Laboratory data

PbTe (Fm-3m, powder, NaCl-type to Pnma, 293 K): NaCl-type to orthorhombic Pnma | measured | value 6.8 GPa
VSe2 (P-3m1, powder, 295 K): Zero-pressure bulk modulus B0 describing the fall of the 1T-VSe2 cell volume with pressure up to about 12 GPa (third-order Birch-Murnaghan fit, V0 = 59.5 A^3, B0' = 9.3) | measured | value 42.3 GPa
Si (Fd-3m, diamond cubic, 300 K): third-order combination E2 = 2C112+C123, earlier experiment (ref. 31) | measured | value -1064 GPa
Si (Ia-3): Approximate pressure of the transition between cubic BC8 silicon (Si-III, the lower-pressure phase) and rhombohedral R8 silicon (Si-XII, the higher-pressure phase), observed as R8 turning into BC8 on decompression | measured | value 2 GPa
Nb3Al (Pm-3n): Approximate pressure at which the measured volume-pressure curve of cubic A15 Nb3Al shows a plateau on compression, with no change of symmetry | measured | value 18 GPa
Rb2S (Fm-3m, powder, 295 K): Upper limit on the pressure at which cubic antifluorite Rb2S (Fm-3m) transforms to the orthorhombic anticotunnite structure (Pnma) on compression at room temperature. The transition was only bracketed, between 1 bar and this pressure | measured | value 0.7 GPa
Fe (Im-3m, 300 K): Elastic constant C13 of iron after the change from bcc to hcp (epsilon), under 15 GPa of pressure at 300 K; the value for the hcp phase itself, not a difference | measured | value 113 GPa
In5Bi3 (I4/mcm, powder): Pressure up to which In5Bi3, compressed without heating, is seen by X-ray diffraction to keep its ambient tetragonal I4/mcm structure (a lower bound: no transition was found up to this pressure) | measured | value 25 GPa
In2Ge2O7 (C2/m, powder): Pressure at which thortveitite-type In2Ge2O7 (C2/m) undergoes a structural phase transition on compression, assigned to C2/m to P21/c, as seen by Raman spectroscopy up to 10 GPa; reported as reversible | measured | value 4.2 GPa
ZnSnO3 (R3c, powder): Lower bound on the pressure needed to turn LiNbO3-type (R3c) ZnSnO3 into the Pnma perovskite at room temperature: no transition to it or to any other polymorph was seen up to this pressure | measured | value 24 GPa
CaCuO2 (P4/mmm, 295 K): Bulk modulus B0 from a Birch-Murnaghan fit to the fall in cell volume of infinite-layer CaCuO2 with pressure at room temperature, using only pressures below 6 GPa (below a reported isostructural transition) | measured | value 96 GPa
Cd3As2 (I41/acd, tetragonal to monoclinic, 300 K): tetragonal I4_1/acd to monoclinic P2_1/c, from anomalies in optical spectra | measured | value 4 GPa